Band-gap energy
- silver antimony sulfide: 1.72 eV
- KAgCdS2: 1.92 eV
- AgY: 0 eV
- Ag2GeTe3: 0.25 eV